Sn3Th
Band gap: 0 eV

CeSn3
Band gap: 0 eV

SnS1.74Se0.26
Band gap: 1.92 eV

Sn3N4
Band gap: 1.55 eV

BaSn3
Band gap: 0 eV

BaZr0.5Sn0.5O3
Band gap: 4.2 eV

Au5Sn
Band gap: 0 eV

Cu3LiSn2O6
Band gap: 2.2 eV

Li2ZnSnS4
Band gap: 2.87 eV

Pd2Sn
Band gap: 0 eV